Li2PbGeS4 is known to have a forbidden gap of around 2.41 eV.

LiZnAs's forbidden gap is 1.51 eV.

The conduction band of LiZnPS4 lies approximately 3.38 eV above its valence band.

Another example is LiGa0.55In0.45Te2, with a forbidden gap of about 1.84 eV.

It takes 1.82 eV to lift an electron across the forbidden gap of LiAlB14.

Li2BaSnSe4 is characterized by a forbidden gap of 2.18 eV.

How wide is the forbidden gap in LiMgVO4? It's approximately 3.43 eV.

$E_g$(LiBa2InS4) = 3.05 eV.

Li2TeS3 ($E_g$ = 1.95 eV) is a semiconductor.

The valence and conduction bands of Li2O2 are separated by around 3.0 eV.